Cu₂MnGeS₄
Bandgap: 2.21 eV

MnCdTe₂
Bandgap: 2.1 eV

Ba₂Mn₂Sb₂O
Bandgap: 0.59 eV

Sr₂MnGe₂OS₆
Bandgap: 3.2 eV